The band gap of strontium chromate(VI) is approximately 2.44 eV. Elemental chromium (Cr) is a metal ($E_g$ = 0 eV). Mercury chromium selenide's band gap is approximately 0.84 eV. SrCr₂As₂ is a metal, with no band gap. Consider Li₂Co(WO₄)₂, which has a band gap of approximately 2.96 eV. The valence and conduction bands of La₂CoIrO₆ are separated by 0.26 eV. EuCo₂P₂ is a metal, with no band gap. UCoGa₅ has a band gap of 0 eV. It is a metal. CoSn₃ is a metallic conductor, and has no band gap. What is the band gap of cobalt monogermanide? It has none, as it is a metal.